BaTeO3 (P21/m)
Bandgap: 3.7 eV

BaSiN2
Bandgap: 4.1 eV